Band gap
- Ni2B: 0 eV
- B4NdRh4: 0 eV